{"formula": "Zn0.97Mg0.03O (P63mc, doped, wurtzite)", "source": "measured", "unit cell": "a = 3.25 Å, c = 5.21 Å"}